What is the band gap of KHg? It has none, as it is a metal. The band gap is 2.7 eV in mercury(II) bromide iodide, against 2.37 eV in dimercury diiodide. How wide is the band gap in CuHgSCl? It's 1.52 eV. It takes about 0.2 eV to lift an electron across the band gap of Cd0.277Hg0.723Te. Cd4HgTe5 exhibits a band gap of 1.05 eV. Hg4K has no band gap: it is a metal. HgBi2S4 has a 1.41 eV band gap. The valence and conduction bands of Hg3S2I2 are separated by 2.25 eV. How wide is the band gap in mercury(II) oxide (HgO)? It's about 2.2 eV.